Energy gap
- CrSiTe3: 0.4 eV
- Pb0.85Sn0.15Te: 0.11 eV
- Ba2YInTe5: 1.36 eV
- MnTe: 1.3 eV
- FeSb2Te: 0.27 eV
- MnCdTe2: 2.1 eV